Experimental results

- Mn (I-43m, powder, 295 K): Solubility limit of Ga in alpha-Mn at room temperature: the greatest Ga content of the primary solid solution, from an X-ray study of the Mn-Ga phase diagram: value (measured) 1.95 at.% Ga